ZnS0.7O0.3 possesses a forbidden gap of about 3.1 eV.

Cd0.37Zn0.63Se possesses a forbidden gap of 2.23 eV.

Consider Zn3Ga2Te6, which has a forbidden gap of 1.53 eV.

ZnGaTe2 is a semiconductor. Its forbidden gap is 1.2 eV.